Reported measurements

Measurements on PW2O8 (P212121) yield a unit cell of a = 5.285 Å, b = 6.569 Å, c = 17.351 Å, 13.69 Å³ per atom.

Measurements on C12H16CoN6O2S2 (P-1, 293 K) yield a unit cell of 11.09 Å³ per atom.